Values from experiment

- NaCl (Fm-3m, 298.15 K): heat capacity (measured) 50 J/(mol K)
- YCdNi4 (F-43m, 300 K): heat capacity (measured) 150 J/(mol K)
- AlHO2 (Pnma, 298.15 K): heat capacity (measured) 53 J/(mol K)
- Zr2SB (P63/mmc, polycrystal, 99.03% dense, 295 K): heat capacity (measured) 88 J/(mol K)
- NaBr (Fm-3m, 300 K): heat capacity (measured) 52 J/(mol K)
- NiF2 (P42/mnm, 298.15 K): heat capacity (measured) 64 J/(mol K)
- InP (F-43m, 300 K): heat capacity (measured) 47 J/(mol K)
- Mg (P63/mmc, 298.15 K): heat capacity (measured) 25 J/(mol K)
- Fe2SiO4 (Pnma, 298.15 K): heat capacity (measured) 133 J/(mol K)
- Ta2AlC (P63/mmc, polycrystal, 298 K): heat capacity (measured) 94 J/(mol K)
- LiBH4 (Pnma, 298.15 K): heat capacity (measured) 83 J/(mol K)
- Co2SiO4 (Pnma, olivine, 298.15 K): heat capacity (measured) 133 J/(mol K)
- ZnTe (F-43m, 298 K): heat capacity (measured) 50 J/(mol K)
- CaC2 (I4/mmm, 298.15 K): heat capacity (measured) 63 J/(mol K)
- P (Cmce, 298 K): heat capacity (measured) 22 J/(mol K)
- Ba (Im-3m, 298.15 K): heat capacity (measured) 28 J/(mol K)
- Sb2Te3 (R-3m, 300 K): heat capacity (measured) 120 J/(mol K)
- NiP2 (Pa-3, ceramic, cubic pyrite type, 303.64 K): heat capacity (measured) 67 J/(mol K)
- Ti (P63/mmc, 298.15 K): heat capacity (measured) 25 J/(mol K)
- MnTiO3 (R-3, 298.15 K): heat capacity (measured) 100 J/(mol K)
- KF (Fm-3m, 300 K): heat capacity (measured) 49 J/(mol K)
- KIO3 (P1, 298.15 K): heat capacity (measured) 106 J/(mol K)
- FeCO3 (R-3c, 298.15 K): heat capacity (measured) 82 J/(mol K)
- MgS (Fm-3m, 298.15 K): heat capacity (measured) 46 J/(mol K)
- Li2MoO4 (R-3, 298.15 K): heat capacity (measured) 132 J/(mol K)
- In2S3 (I41/amd, powder, tetragonal, 298.15 K): heat capacity (measured) 115 J/(mol K)
- Mg (P63/mmc, 298.15 K): heat capacity (measured) 25 J/(mol K)
- CaPd2Ge2 (I4/mmm, ThCr2Si2-type tetragonal, 300 K): heat capacity (measured) 123 J/(mol K)
- As2Se3 (P21/c, 298.15 K): heat capacity (measured) 121 J/(mol K)
- Pt (Fm-3m, 298.15 K): heat capacity (measured) 26 J/(mol K)
- Na2CO3 (C2/m, 298.15 K): heat capacity (measured) 112 J/(mol K)
- Na2C2O4 (P21/c, 281 K): heat capacity (measured) 130 J/(mol K)